Gap
- palladium monoselenide: 0.2 eV
- Pd2Sn: 0 eV
- Pd1.25Te2: 0 eV
- La3Pd4Si4: 0 eV